Reported measurements

NdPd2P2 (I4/mmm, powder) by measurement -> unit cell a = 4.12 Å, c = 9.88 Å
Ce9Sb16Cl3 (P63/m, 293 K) by measurement -> unit cell a = 20.862 Å, c = 4.273 Å, 28.76 Å³ per atom
HfH2 (I4/mmm) by measurement -> unit cell a = 3.478 Å, c = 4.361 Å, 8.79 Å³ per atom
K2Ni3Se4 (Fddd) by measurement -> unit cell a = 5.995 Å, b = 10.468 Å, c = 26.496 Å
EuPd2P2 (I4/mmm, powder) by measurement -> unit cell c = 9.74 Å
V2Ge0.8As0.2C (P63/mmc, 293 K) by measurement -> unit cell a = 3.019 Å, c = 12.111 Å
Yb2Co12P7 (P-6) by measurement -> unit cell a = 9.027 Å, c = 3.582 Å, 12.04 Å³ per atom
CeBPd3 (Pm-3m) by measurement -> unit cell a = 4.205 Å, 14.87 Å³ per atom
Tb(BO2)3 (C2/c) by measurement -> unit cell b = 8.023 Å
Sr3UO6 (P21/c) by measurement -> unit cell 16.09 Å³ per atom
Cs2CuCl2.8Br1.2 (I4/mmm) by measurement -> unit cell a = 5.257 Å, c = 16.605 Å
Mg1.97Li0.03Ge0.8Sn0.2 (Fm-3m) by measurement -> unit cell a = 6.465 Å
Er2CoGa8 (P4/mmm, powder, tetragonal Ho2CoGa8-type, 0.3 K) by measurement -> unit cell a = 4.202 Å, c = 10.944 Å
CeFeAsO (P4/nmm, powder, 293 K) by measurement -> unit cell a = 4.006 Å, c = 8.629 Å
Ba3P6H20C6O22 (P-1, 295 K) by measurement -> unit cell 10.77 Å³ per atom
C9H10NSe (P-1, 296 K) by measurement -> unit cell 10.30 Å³ per atom
CdH5C4N2ClO3 (P21/c, 293 K) by measurement -> unit cell 11.52 Å³ per atom
K2SiO3 (P21/c) by measurement -> unit cell 16.80 Å³ per atom
PrMg3 (Fm-3m) by measurement -> unit cell a = 7.388 Å, 25.20 Å³ per atom
WSi2 (I4/mmm) by measurement -> unit cell c = 7.835 Å
Tl2HgSnS4 (I-42m) by measurement -> unit cell a = 7.857 Å, c = 6.699 Å
Si3Ir (P63mc) by measurement -> unit cell a = 4.351 Å, c = 6.622 Å, 13.57 Å³ per atom
La3Pd4Ge4 (Immm) by measurement -> unit cell a = 4.22 Å, b = 4.385 Å, c = 25.003 Å
SrSn4 (Cmcm, 293 K) by measurement -> unit cell a = 4.618 Å, b = 17.372 Å, c = 7.06 Å, 28.32 Å³ per atom